GaAs0.5Sb0.5
Bandgap: 0.81 eV

Ca₃AlSb₃
Bandgap: 0.65 eV

AlSb
Bandgap: 1.6 eV

DyNiSb
Bandgap: 0.13 eV